Measured properties

formula & method & unit cell \\
\hline
Hf2CoP (P21/m) & experiment & a = 5.224 Å, b = 3.679 Å, c = 7.067 Å \\
Sr3Li4Ge2N6 (C2/m) & experiment & 12.94 Å³ per atom \\
N2S3Cl (Pbca) & experiment & a = 7.88 Å, b = 14.46 Å, c = 8.19 Å, 19.44 Å³ per atom \\
C5H6O5N2 (P-1, 298 K) & experiment & 9.51 Å³ per atom \\
Sc6TeO12 (R-3, powder, rhombohedral, 298 K) & experiment & a = 9.245 Å, c = 8.734 Å \\
LaScSi (I4/mmm, powder, 300 K) & experiment & c = 16.051 Å \\
TbHg (Pm-3m) & experiment & a = 3.69 Å, 25.12 Å³ per atom \\
LiFePO4 (Pnma, powder, olivine, Pnma setting) & experiment & a = 10.324 Å, b = 6.004 Å, c = 4.694 Å \\